Some typical values of the band-gap energy are 3.53 eV for Cs2AgBr2I, 1.7 eV for AgRhO2, 0.93 eV for Cu0.2Ag0.8InTe2, 1.55 eV for Ag2In2GeSe6, 2.6 eV for AgBr and 2.5 eV for Ag2CO3.